The band gap in TaIrGe amounts to about 1.64 eV. Ta2Al is a metal, with no band gap. What is the band gap of tantalum monoboride? It has none, as it is a metal. AgNb0.35Ta0.65O3 has a 3.0 eV band gap. Ta2Ge is a metallic conductor, and has no band gap. For SrTa2O6 (orthorhombic), $E_g$ = 4.4 eV. Elemental tantalum (Ta) has a band gap of 0 eV. It is a metal. Nb0.78Ta0.22CuO3 and K3Ta2S11 have band gaps of 1.97 and 2.21 eV, respectively. Consider yttrium orthotantalate (YTaO4), which has a band gap of 5.1 eV.